LaBiFe2O6 has a gap of about 2.17 eV.

Consider Fe2O3, which has a gap of 2.2 eV.

YbFeO3 is a semiconductor whose gap is 2.1 eV.

For Cs2FeAgCl6, the gap is approximately 1.55 eV.